The band gap is 2.4 eV for Sr₃Sc₂Ag₂Se₂O₅ and 1.2 eV for Gd1.05Sc0.95Se3.